Laboratory data

formula & method & unit cell \\
\hline
Sm3ReO8 (P21/c) & experiment & 12.9 Å³ per atom \\
Gd0.6Sm0.4Mn2Ge2 (I4/mmm, 295 K) & experiment & a = 4.04 Å, c = 10.88 Å \\